Band gap
- SmZnAsO: 1.9 eV
- Be0.6Zn0.4O: 5.01 eV
- Li2ZnGeSe4: 2.5 eV
- ZnCr2Se4: 1.28 eV
- ZnCu1.6Ag0.4SnSe4: 0.95 eV
- ZnSb: 0.56 eV